Table 4. Gap of some solids
Material	Eg (eV)
C₂₂H₁₄ (P-1)	1.78
NiOOH	1.75
C₄H₁₀N₂O₄	5.1
Mg₂NiH₄	1.68
MgSn(OH)₆	4.09
H₂	15.0